Energy gap
- Cs2SnI3Br3: 1.43 eV
- Bi4BrI3O4: 1.78 eV
- BaBrI: 5.58 eV
- NbI5: 1.0 eV